Hexavanadium tridecaoxide (V₆O₁₃)'s band gap is 0.12 eV.

It takes 2.64 eV to lift an electron across the band gap of EuV₂BiO₈.